The accepted value for the bandgap of bismuthyl fluoride is about 3.6 eV.

Bismuth nickelate is a semiconductor. Its bandgap is around 1.1 eV.

The conduction band of bismuth iron chromium oxide (Bi₂FeCrO₆) lies 1.5 eV above its valence band.

For Bi₁₂TiO₂₀, the bandgap is 3.1 eV.

Going from KBiP₂S₆ to Cs₂BiAgCl₆, the bandgap rises from 2.3 eV to 2.77 eV.

Bismuth cobaltite is a semiconductor with a bandgap of around 1.7 eV.

What is the bandgap of CuBi(WO₄)₂? It is 1.8 eV.

Bi₂ClIO₂ has a bandgap of around 1.86 eV.

The conduction band of bismuth manganite (BiMnO₃) lies around 0.9 eV above its valence band.